Some typical values of the band gap are 1.9 eV for ZrIrSb and 1.13 eV for PbSb₂S₄.